For Rb₂Ba(MoO₄)₂, the energy gap is 4.4 eV.

(Al0.11Ga0.89)2O3 has a 4.88 eV energy gap.

La₃WO₆Cl₃ is a wide-gap material. Its energy gap is around 3.84 eV.

LaGaO₃ has a 4.4 eV energy gap.